Band-gap energy
- Rb3Na(MoO4)2: 4.84 eV
- sodium thiophosphate: 4.05 eV
- Ba3NaN: 0 eV
- Na6Cd7S10: 2.62 eV
- NaAl(MoO4)2: 4.5 eV
- Na4MgGe2Se6: 2.53 eV